Calcium plumbate (Ca₂PbO₄) is a semiconductor. Its band gap is 2.94 eV. Another example is NaAl(MoO₄)₂, with a band gap of approximately 4.5 eV. $E_g$(YZnAsO) = 1.9 eV. Consider C12A7, which has a band gap of 7.0 eV.